SiO2 (P3121): Number of unpaired electrons (total spin S = 1/2) carried by one E'4 centre in alpha-quartz, the dilute defect in which one H atom occupies the site of a missing O atom, from EPR at room temperature by measurement -> value 1 unpaired electron per centre